Bandgap
- LiCu3TiTe4: 1.34 eV
- BaTiSe3: 0.2 eV
- TiN: 0 eV
- TiSi: 0 eV
- Bi2Ti4O11: 3.24 eV
- TiTe2: 0 eV